Q: What unit cell has been measured for Mn0.9Zn0.1TiO3 (R-3)?
A: a = 5.13 Å, c = 14.25 Å.

Q: What unit cell has been measured for Y1.92Er0.06Zr0.02O3 (Ia-3, doped, cubic yttria (bixbyite))?
A: a = 10.6 Å.

Q: What unit cell has been measured for La2GeI2 (R-3m, 3-layer polytype)?
A: a = 4.46 Å, c = 32.59 Å.

Task: give the experimental result for YCuS2 (Pnma).
Answer: unit cell a = 13.45 Å, b = 3.98 Å, c = 6.29 Å

Task: give the experimental result for EuMn2As2 (P-3m1, trigonal CaAl2Si2-type, hexagonal setting, 300 K).
Answer: unit cell a = 4.28 Å, c = 7.22 Å

Q: What unit cell has been measured for InBi (P4/nmm, layered tetragonal)?
A: c = 4.78 Å.

Q: What unit cell has been measured for NaCuTe (P4/nmm)?
A: a = 4.38 Å, c = 7.11 Å, 22.7 Å³ per atom.

Task: give the experimental result for H7C5N3 (P42bc, 200 K).
Answer: unit cell a = 16.47 Å, c = 3.91 Å, 8.8 Å³ per atom